The band gap is 1.88 eV for Tl₃Bi₃(PS₄)₄, 2.09 eV for Cs₆Sn₂Se₄(PSe₅)₂, 5.1 eV for LiNiPO₄ and 3.83 eV for NaTePO₅.